Li2HgGeSe4 is a semiconductor with a gap of 2.27 eV. Another example is Si0.096Ge0.882Sn0.022, with a gap of 0.74 eV.